LaH2
Band gap: 0 eV

SrAlSiH
Band gap: 0.63 eV

PdH
Band gap: 0 eV

C16H24Cl4CuN2
Band gap: 2.53 eV

Ba1.724H2.447Cl
Band gap: 3.1 eV

SiHO0.14
Band gap: 2.47 eV